Energy gap
- Mn2B: 0 eV
- Zn0.9Mn0.1Ga2Se4: 2.34 eV
- MnPSe3: 2.27 eV
- Mn2O3: 0.45 eV